formula, source, value [A/GPa]
"SiO2 (P42/mnm): Slope dc/dP of the c lattice constant of stishovite, from a linear fit up to about 60 GPa at room temperature, with c0 = 2.6654 A (negative means the axis shortens)", measured, -0.001581